Experimental results

compound	unit cell (measured)
TiCl3 (R-3)	a = 6.153 Å, c = 17.599 Å, 24.04 Å³ per atom
CH6N6 (Ccce)	a = 6.763 Å, b = 17.751 Å, c = 16.316 Å
CaAl2Si3H6O13 (Cc, 293 K)	11.46 Å³ per atom
In0.666Pd0.902Au0.432 (Pm-3m)	a = 3.219 Å
DyCr3(BO3)4 (R32, powder, 295 K)	a = 9.466 Å, c = 7.48 Å
HfC0.982 (Fm-3m)	a = 4.64 Å
SrTi0.9Mn0.1O3 (Pm-3m)	a = 3.895 Å
Ru (P63/mmc, nanostructure, 303 K)	a = 2.709 Å
CoH9C4NO6 (Pnma, 300 K)	a = 8.407 Å, b = 11.71 Å, c = 8.107 Å, 9.50 Å³ per atom
Ta2Se8I (I422, powder)	a = 9.555 Å, c = 12.797 Å
KS2NO4F2 (P21/c, 298 K)	15.29 Å³ per atom
TiFe2Al (Fm-3m)	a = 5.879 Å
DyGa (Cmcm)	a = 4.3 Å, b = 10.989 Å, c = 4.067 Å, 24.02 Å³ per atom
SrTi0.95Zr0.05O3 (Pm-3m)	a = 3.921 Å
SrCaC2O6 (Pmc21)	a = 5.214 Å, b = 6.43 Å, c = 7.301 Å, 12.24 Å³ per atom
Ag3SI (Pm-3m)	a = 4.89 Å, 23.39 Å³ per atom